Going from Ca₃Al₂Ge₃O₁₂ to YAl₃(BO₃)₄, the bandgap rises from 6.0 eV to 7.5 eV.

CaAl₂S₄ has a bandgap of about 4.63 eV.

Ho₂Al₃Si₂ is a metallic conductor, and has no bandgap.

UAlRh has a bandgap of 0 eV. It is a metal.

The conduction band of AlH₃ lies approximately 3.72 eV above its valence band.